The conduction band of TiIrSb lies approximately 2.4 eV above its valence band.

What is the bandgap of Ir₂Sc? It has none, as it is a metal.

Nb0.6Ir0.4 has a bandgap of 0 eV. It is a metal.

La₂CoIrO₆'s bandgap is approximately 0.26 eV.